Going from NaOsO₃ to Ce₂O₃, the band gap rises from 0.1 eV to 2.4 eV.

Sr₂CuO₃ has a band gap of 1.5 eV.

The band gap of Bi₄Cl₃IO₄ is 2.24 eV.